Some typical values of the gap are 0 eV for LiGa₂Rh, 0 eV for InRh₂U₂, 0 eV for Bi₃Rh, 0 eV for NpRh₃, 0 eV for Ce₅Rh₄ and 0 eV for MoRh₂.